Some typical values of the band-gap energy are 0.68 eV for EuMn2P2 and 9.0 eV for MnF2.